Some typical values of the energy gap are 0.97 eV for SnSe0.67S0.3I0.03, 2.42 eV for AgAlP₂Se₆, 0.64 eV for Ba₂Cr₄GeSe₁₀, 1.8 eV for Se (hexagonal), 0.3 eV for Bi₂Te₂Se and 0 eV for InMo₆Se₈.